B₄Ru₄Y is metallic, so its band gap is 0 eV. Another example is caesium triborate, with a band gap of 7.42 eV. For YRuB₂, the band gap is zero. What is the band gap of gadolinium aluminum borate (GdAl₃(BO₃)₄)? It is 7.08 eV. CsBe₂BO₃F₂ is an insulator whose band gap is 8.23 eV. B₁₂Sc has a band gap of 0 eV. It is a metal.